For Li6PS5Cl, Eg = 3.88 eV. It takes 6.1 eV to lift an electron across the gap of LiI. For LiGaSiS4, Eg = 4.11 eV. LiCu3TiTe4 has a 1.34 eV gap. Another example is Li2PbGeS4, with a gap of 2.41 eV. Li2SnTeO6 possesses a gap of 4.0 eV. Eg(Li2Cd3(SeO3)4) = 4.88 eV. Li3Sb (hexagonal)'s gap is 1.0 eV. For Li2GeO3, the gap is about 6.0 eV. Consider LiBr, which has a gap of about 7.6 eV.